| Material | Eg (eV) |
|---|---|
| Ce4Se3O4 | 1.69 |
| Eu4O4Se3 | 1.26 |